For HgGa₂Se₄, the energy gap is 1.95 eV.

K₂FeGe₃Se₈ is characterized by an energy gap of 1.95 eV.

RbHgSbSe₃ possesses an energy gap of 1.75 eV.

Cu1.93Zn0.98Si1.03Se4 is known to have an energy gap of 2.22 eV.

For PdSbSe, the energy gap is zero.

LiAsSe₂ is a semiconductor whose energy gap is 1.06 eV.